| Compound | Band gap (eV) |
|---|---|
| Cu3HoS3 | 1.65 |
| barium copper sulfur fluoride | 3.2 |
| Eu2CuO4 | 1.7 |
| Cu2GeS0.6Se2.4 | 1.07 |
| ScCuCa0.01O2 | 3.91 |
| CuGa0.3Al0.7O2 | 2.1 |
| Cu2.05Mn0.98Sn0.99Se4 | 1.21 |
| UAuCu4 | 0 |
| BaCu3InS4 | 2.02 |
| cuprous nitride (Cu3N) | 1.75 |